Experimental results

composition & method & bulk modulus [GPa] \\
\hline
Zr2CS (P63/mmc, powder, 295 K) & experiment & 186 \\
Fe2SiO4 (Fd-3m) & experiment & 196 \\
NaF (Fm-3m, 4.2 K) & experiment & 51.4 \\
Ta2N3 (Pnma, powder) & experiment & 319 \\
B (R-3m, alpha-B, rhombohedral) & experiment & 224 \\
PbGa2S4 (Fddd, powder) & experiment & 47.3 \\
CuFe2S3 (Pnma, orthorhombic cubanite, 300 K) & experiment & 55.3 \\
KN3 (I4/mcm, powder) & experiment & 18.6 \\
PdH (Fm-3m, polycrystal) & experiment & 187 \\
Ca3Cr2(SiO4)3 (Ia-3d, 300 K) & experiment & 162 \\
SnO2 (P42/mnm, 298 K) & experiment & 212.3 \\
CuCrO2 (R-3m, 3-layer polytype, powder) & experiment & 156 \\